Reported measurements

## Sn5Se3S7 (P-3m1, indirect absorption edge at 5-300 K, 0 K)
Experimental results
band gap: 1.8 eV

## YTiO3 (Pnma, absorption onset, 4 K)
Experimental results
band gap: 0.6 eV